For MnAs3H4S6N, E_g = 2.08 eV.

Mn3Ge has a band gap of 0 eV. It is a metal.

Take the band gap of BiMnVO5 to be approximately 1.8 eV.

Manganese monoarsenide (MnAs) has no band gap: it is a metal.

The band gap of Li3SrMnN3 (1.11 eV) is narrower than that of Sr2MnGe2OS6 (3.2 eV).